- C5H5O3N5S (P21/c, 293 K): unit cell (experimental) 10.94 Å³ per atom
- PrNi9Si4 (I4/mcm, powder): unit cell (experimental) a = 7.838 Å
- Gd2Cu1.9Co0.1In (P4/mbm, 300 K): unit cell (experimental) a = 7.517 Å, c = 3.803 Å
- H11S2N3O7 (Pna21, 302 K): unit cell (experimental) a = 9.969 Å, b = 13.077 Å, c = 6.02 Å, 8.53 Å³ per atom
- LiCl (P63mc, film, 223 K): unit cell (experimental) a = 3.852 Å, c = 6.118 Å
- Sr4Mn3O10 (Cmce, 293 K): unit cell (experimental) a = 5.477 Å, b = 12.466 Å, c = 12.528 Å, 12.58 Å³ per atom
- CoO (Fm-3m): unit cell (experimental) a = 4.258 Å, 9.65 Å³ per atom
- ScMnGa (P63/mmc): unit cell (experimental) a = 5.182 Å
- KGeBiS4 (P21/c, 93 K): unit cell (experimental) 26.33 Å³ per atom
- CeB2Rh3 (P6/mmm): unit cell (experimental) a = 5.499 Å, c = 3.085 Å, 13.46 Å³ per atom
- ThCo2Si2 (I4/mmm): unit cell (experimental) a = 4.015 Å, c = 9.76 Å
- BaNaBO3 (C2/m): unit cell (experimental) a = 9.561 Å, b = 5.561 Å, c = 6.173 Å